PbS0.5Se0.5
Bandgap: 0.33 eV

ReSeS
Bandgap: 1.39 eV

FeS
Bandgap: 0.1 eV

Cu₂MgSnS₄
Bandgap: 1.6 eV

Tl₂S
Bandgap: 1.2 eV

HgSO₄
Bandgap: 4.13 eV